Consider SnS1.25Se0.75, which has a band gap of around 1.71 eV. Consider SnS1.6Se0.4, which has a band gap of 1.9 eV.